What is the band gap of ZrIrSb? It is about 1.9 eV. The band gap of ZrNi₂Al is 0 eV, as it is metallic. Sb₂Zr₃ is a metal, with no band gap. Another example is Zr₃N₄ (I-43d), with a band gap of approximately 1.6 eV.